V3Si has no band gap: it is a metal.

NdVO4 (zircon) has a 3.72 eV band gap.

YVO4 is a wide-gap material. Its band gap is about 3.7 eV.

The accepted value for the band gap of GdV2BiO8 is around 2.6 eV.

With a band gap of around 3.65 eV, Lu0.5Nd0.5VO4 is a wide-gap material.

The valence and conduction bands of CaV2O4 are separated by 0.07 eV.